Take the band gap of As2O3 to be 4.0 eV. The band gap of Cu3AsSe4 (I-42m) (0.88 eV) is narrower than that of Ar (14.2 eV). Am has a band gap of 0 eV. It is a metal. AlAu4 has no band gap: it is a metal. For Al2(FeSi)3, $E_g$ = 0.18 eV. YbAlO3's band gap is 5.0 eV. With a band gap of 10.4 eV, LiSrAlF6 is an insulator. Au2Al is metallic, so its band gap is 0 eV. How wide is the band gap in Al0.28In1.72Se3? It's approximately 2.0 eV.